What is the band gap of InI3 (P21/c)? It is 2.71 eV. Ag0.65Bi0.45I2 ($E_g$ = 1.5 eV) is a semiconductor. The band gap of ditellurium iodide (Te2I) (0.69 eV) is narrower than that of (NH4)2PtI6 (1.36 eV). Consider strontium bromide iodide (SrIBr), which has a band gap of 5.7 eV. The band gap of caesium antimony iodide is 2.04 eV.